With a band gap of approximately 0.58 eV, Ga0.877In0.123As0.112Sb0.888 is a semiconductor. In0.4Ga1.6HgSe4 is a semiconductor. Its band gap is about 1.99 eV. The band gap in AgInGeSe₄ amounts to 1.58 eV. CePtIn has no band gap: it is a metal.